Energy gap
- YbGa₅Co: 0 eV
- UGa₃: 0 eV